For magnesium telluride (MgTe), E_g = 3.5 eV. Antimony telluride iodide exhibits a band gap of around 1.28 eV. The band gap in GaSe0.32Te0.68 amounts to 1.77 eV. Li2ZrTeO6 possesses a band gap of 4.06 eV.